Cd0.2595Hg0.7405Te has a band gap of about 0.16 eV. CdCNi₃ is a metal, with no band gap. Take the band gap of CdS (wurtzite) to be 2.42 eV. Cd₃Mg is a metal (Eg = 0 eV).